The conduction band of Sn1.03Te lies about 0.21 eV above its valence band.

What is the band gap of K2ZnSn2Se6? It is 1.71 eV.

The conduction band of BaSn2S5 lies 2.35 eV above its valence band.

Na4SnSe4 is a semiconductor. Its band gap is 2.17 eV.

TlGaSn2Se6 possesses a band gap of approximately 1.86 eV.

SnI2 possesses a band gap of 2.4 eV.